Measured properties

Pr2SeO2 (P-3m1) | measured | unit cell a = 4.011 Å, c = 7.055 Å, 19.66 Å³ per atom
C8H9I3O2Te (P-1, 293 K) | measured | unit cell 15.50 Å³ per atom
Bi2Se1.5Te1.5 (R-3m) | measured | unit cell a = 4.266 Å
Eu2CdP2 (Cmc21, 200 K) | measured | unit cell a = 4.298 Å
C6H4O3NCl (P21/c, 293 K) | measured | unit cell 11.22 Å³ per atom
LaNi7.36In5.64 (Ibam) | measured | unit cell a = 8.066 Å, b = 9.248 Å, c = 12.465 Å
Tl(TeMo)3 (P63/m) | measured | unit cell a = 9.428 Å, c = 4.583 Å
NdFeAsO (Cmme, powder, orthorhombic low-temperature phase, 1.6 K) | measured | unit cell a = 5.582 Å, b = 5.612 Å, c = 8.554 Å
DyMnO3 (Pnma, 295 K) | measured | unit cell a = 5.845 Å
PbMnTeO6 (P312, powder, 300 K) | measured | unit cell a = 5.101 Å, c = 5.396 Å
MgTl2H12Se2O14 (P21/c, 295 K) | measured | unit cell 11.64 Å³ per atom
Ca3Mn1.5Ru0.5O7 (Cmc21, orthorhombic n=2 Ruddlesden-Popper, Bb21m, Bb21m setting, 10 K) | measured | unit cell a = 5.331 Å, b = 5.339 Å
Ti7V3 (Im-3m) | measured | unit cell a = 3.21 Å
Ru0.947Rh0.053 (P63/mmc) | measured | unit cell a = 2.705 Å, c = 4.283 Å
NdAlGe (I41md, powder, tetragonal LaPtSi type, 20 K) | measured | unit cell a = 4.226 Å, c = 14.604 Å
K2SO4 (Pnma, 296 K) | measured | unit cell a = 7.478 Å, b = 5.77 Å, c = 10.071 Å, 15.52 Å³ per atom
CsMnCuF6 (Fd-3m) | measured | unit cell a = 10.35 Å
PbBi2S4 (Pnma, orthorhombic galenobismutite, Pnam, Pnam setting) | measured | unit cell a = 11.79 Å, b = 14.59 Å, c = 4.1 Å
C10H2F4O2S (P-1, 120 K) | measured | unit cell c = 11.243 Å
C8H4CuN4NiS4 (P42/mmc, 298 K) | measured | unit cell a = 6.813 Å, c = 16.166 Å, 17.05 Å³ per atom
Bi1.5Mg0.225Fe0.525Ta1.5O7 (Fd-3m, cubic pyrochlore) | measured | unit cell a = 10.501 Å
Sc2W3O12 (Pbcn, 250 K) | measured | unit cell a = 13.327 Å, b = 9.585 Å, c = 9.675 Å, 18.17 Å³ per atom
DyCoSi (Pnma) | measured | unit cell a = 6.866 Å, b = 4.158 Å, c = 7.086 Å
MgB1.8C0.2 (P6/mmm) | measured | unit cell a = 3.053 Å, c = 3.516 Å
SmF3 (P6322) | measured | unit cell a = 6.99 Å, c = 7.16 Å, 12.62 Å³ per atom
NaInS1.5Se0.5 (R-3m) | measured | unit cell a = 3.841 Å, c = 20.16 Å
Fe(CoO2)2 (Fd-3m) | measured | unit cell a = 8.26 Å
La2CuSbS5 (Ima2) | measured | unit cell a = 13.401 Å, b = 7.592 Å, c = 7.598 Å
Ba3CaNb2O9 (P-3m1) | measured | unit cell a = 5.904 Å, c = 7.264 Å
In4Te3 (Pnnm) | measured | unit cell a = 12.756 Å, b = 15.63 Å, c = 4.441 Å, 31.62 Å³ per atom
PrMgPt (P-62m) | measured | unit cell a = 7.523 Å, c = 4.127 Å, 22.48 Å³ per atom
Na3Co2SbO6 (C2/m, powder) | measured | unit cell c = 5.653 Å